formula, source, magnetic order
"YNi3 (R-3m, at low temperature)", experimental, ferromagnetic
"Ni3(SeO3)3H2O (P-1, powder, triclinic selenite hydrate, 2 K)", experimental, antiferromagnetic
"Er4Ga12Pd (Im-3m, by magnetic measurements, on a single crystal, at low temperature)", experimental, antiferromagnetic
"Mn2Sb2O7 (Fd-3m, though the spins freeze into a glass below 5.5 K, down to 37 mK, by neutron diffraction, on a powder)", experimental, none
"CaFeO3 (Pnma, in an incommensurate pattern, at 15 K, by neutron diffraction, on a powder)", experimental, antiferromagnetic
"CrLaSe3 (Pnma, by neutron diffraction)", experimental, antiferromagnetic
"GdAlO3 (Pnma, in a G-type pattern, down to 0.6 K, by magnetisation measurements, on a single crystal)", experimental, antiferromagnetic
"YbCo2 (Fd-3m, down to 0.3 K, by heat capacity, on a polycrystal)", experimental, none
"Nd2CuO4 (I4/mmm, tetragonal T' structure)", experimental, antiferromagnetic
SrCo2Ge2 (I4/mmm), experimental, none
"EuFe2As1.62P0.38 (I4/mmm, tetragonal ThCr2Si2-type, 2 K)", experimental, ferromagnetic
"FeSn2 (I4/mcm, at 300 K, by neutron diffraction, on a powder)", experimental, antiferromagnetic
"K2V3O8 (P4bm, with nearest neighbours alternating within the layers, by neutron scattering, at low temperature)", experimental, antiferromagnetic
"Cd2Os2O7 (Fd-3m, pyrochlore)", experimental, antiferromagnetic
HoMn6Sn6 (P6/mmm), experimental, ferrimagnetic
"CeGaPd (Pnma, at low temperature)", experimental, antiferromagnetic
"Fe5PB2 (I4/mcm, at 2 K, by magnetometry, on a single crystal)", experimental, ferromagnetic
"TbTiSi (P4/nmm, of the Tb moments, for Tb)", experimental, antiferromagnetic
"Yb2Co12P7 (P-6, of the Co moments, with a further, field-induced transition at 5 K, for Co)", experimental, ferromagnetic
"ErZn (Pm-3m, by magnetic measurements, at low temperature)", experimental, ferromagnetic
"BaCuTe2O6 (P4132, cubic ACuTe2O6 type)", experimental, antiferromagnetic
"Eu2Mo2O7 (Fd-3m, of the Mo moments, for Mo)", experimental, ferromagnetic
"ZrFe2 (Fd-3m, by magnetic and Mössbauer measurements)", experimental, ferromagnetic
"EuMg2Bi2 (P-3m1, trigonal CaAl2Si2-type, 4 K)", experimental, antiferromagnetic